Eg(Sb4Br2O5) = 3.4 eV.

For CsPbBr2.1Cl0.9, the band gap is 2.47 eV.

The valence and conduction bands of Hg3Se2Br2 are separated by approximately 2.22 eV.

The accepted value for the band gap of Bi4Br3IO4 is 2.02 eV.

Cs3(Sb0.43Bi0.57)2Br9 is a semiconductor. Its band gap is 2.11 eV.

Bismuth monobromide is a narrow-gap material whose band gap is 0.22 eV.

AgBr0.75I0.25 is a semiconductor. Its band gap is 2.45 eV.

For chromium thiobromide (CrSBr), the band gap is 1.5 eV.

The band gap of CsHgBr3 is 3.0 eV.

LaBrC is a metal (Eg = 0 eV).